It takes around 2.38 eV to lift an electron across the band gap of diytterbium trisulfide. SnS0.3Se0.7 is a semiconductor. Its band gap is about 0.91 eV. Take the band gap of Cd4SiS6 to be approximately 2.75 eV. The conduction band of Tl3Bi3(PS4)4 lies around 1.88 eV above its valence band.